Table 4. Band gap of some solids
Material	E_g (eV)
SmMo6Se8	0
SmMo6S8	0
Sm2Te3	0.7
Sm4Se3O4	1.9
Sm2Mn3Sb4S12	1.5
SmHfO2N	2.85